Dicopper antimonide (Cu₂Sb) has a band gap of 0 eV. It is a metal.

Take the band gap of CuGa₃Se₅ to be 1.82 eV.

Consider CuBi₂O₄, which has a band gap of 1.75 eV.

For copper indium disulfide, $E_g$ = 1.53 eV.

For KZrCuSe₃, $E_g$ = 0.9 eV.

Cu₅Zn₈ is a metal ($E_g$ = 0 eV).